[experimental] HfS2 (P-3m1, 295 K): Linear pressure coefficient of the Raman Eg mode frequency (266.1 cm-1 at zero pressure) under hydrostatic compression of the low-pressure 1T phase; positive means the mode stiffens: value = 2.14 cm-1/GPa